CsBi₂
Band gap: 0 eV

Ag0.65Bi0.45I2
Band gap: 1.5 eV